Some typical values of the band gap are 2.48 eV for Cd2NF, 0 eV for dimolybdenum nitride (Mo2N), 2.6 eV for Mn0.55Zn0.45GeN2, 4.17 eV for copper(I) azide, 3.99 eV for Ca2BN2Cl, 4.68 eV for cysteine, 1.9 eV for LaTaO2N, 3.5 eV for hafnium nitride chloride (HfNCl), 4.16 eV for LiGe2N3 and 2.5 eV for NiC2(SN)2.